| Compound | Gap (eV) |
|---|---|
| AlPtU | 0 |
| AgAlP2Se6 | 2.42 |
| TaNi2Al | 0 |
| Al3Nb | 0 |
| AlOs | 0 |
| AgAlTe2 | 2.27 |
| UAu2Al | 0 |
| TiAl3 | 0 |
| Y3Al5O12 | 6.5 |
| Al2Te3 | 2.5 |